| Material | Energy gap (eV) |
|---|---|
| Ni | 0 |
| LaNi5 | 0 |
| YNi5 | 0 |
| InNi3 | 0 |
| Ni3N | 0 |
| Ni4Mo | 0 |